Sr₂Sb₂S₃O₂ is a semiconductor with a band gap of approximately 2.44 eV.

Pb₂VO₂(SeO₃)₂Cl is known to have a band gap of 2.41 eV.

CuB₂O₄ is a wide-gap material whose band gap is 4.0 eV.

Take the band gap of ThO₂ to be 5.75 eV.

How wide is the band gap in BaTi₂O₅? It's approximately 3.4 eV.

YZnAsO has a 1.9 eV band gap.